Experiment gives C2H6Zn (P21/c, 150 K) a unit cell of a = 7.46 Å.
Experiment gives Ta2NiS5 (Cmcm, orthorhombic layered Cmcm) a unit cell of b = 12.11 Å.
Experiment gives CeRuSi3 (I4mm, powder, tetragonal BaNiSn3 type) a unit cell of a = 4.21 Å, c = 9.92 Å.
Experiment gives SbHSF10 (P21/c, 130 K) a unit cell of 14.0 Å³ per atom.
Experiment gives Dy2Ti2O7 (Fd-3m, cubic pyrochlore, 289 K) a unit cell of a = 10.13 Å.
Experiment gives Np2N3 (Ia-3, 298 K) a unit cell of a = 10.65 Å, 15.1 Å³ per atom.
Experiments find that Nb7P4 (C2/m) has a unit cell of 15.7 Å³ per atom.
Experiment gives C24H14N2O2S2 (P21/c, 100 K) a unit cell of a = 6.73 Å, b = 4.78 Å, c = 28.1 Å.
Experiment gives MoH10C2N2O2F4 (P-1, 100 K) a unit cell of 9.1 Å³ per atom.
Experiment gives Cr2H12C4N2O5F2 (P21/c, 294 K) a unit cell of 9.2 Å³ per atom.
Experiments find that BaZn2P2O8 (P21/c) has a unit cell of 14.8 Å³ per atom.
Experiments find that CaCO3 (Cc) has a unit cell of 12.4 Å³ per atom.
Experiments find that SmNiBi (F-43m, polycrystal) has a unit cell of a = 6.43 Å.
Experiments find that SrLaI4 (C2/c) has a unit cell of 38.9 Å³ per atom.
Experiments find that MgCuP (Pnma, powder) has a unit cell of a = 6.54 Å, b = 3.84 Å, c = 7.17 Å.
Experiments find that CdF2 (Fm-3m, powder) has a unit cell of a = 5.39 Å.